CaAu5
Band gap: 0 eV

LaAl3Au
Band gap: 0 eV

Nb3Au
Band gap: 0 eV

Ag3AuTe2
Band gap: 0.58 eV

RbPAuSe3
Band gap: 1.95 eV

CaAuIn2
Band gap: 0 eV

EuAuSb
Band gap: 0 eV

AuZn3
Band gap: 0 eV

vanadium monoboride
Band gap: 0 eV

copper metaborate
Band gap: 4.0 eV